Band-gap energy
- Li2TeS3: 1.95 eV
- samarium(III) telluride (Sm2Te3): 0.7 eV
- LiCu3TiTe4: 1.34 eV
- Zn3Ga2Te6: 1.53 eV
- Pb0.85Sn0.15Te: 0.11 eV
- molybdenum ditelluride (MoTe2): 1.0 eV